Table 5. Band-gap energy of some solids
Material	$E_g$ (eV)
Tl3TaS4	2.6
diterbium trioxide	3.8
SrTb2S4	2.88
Mo6S8Tb	0
CsCdTbSe3	2.67
Tb2Al3Si2	0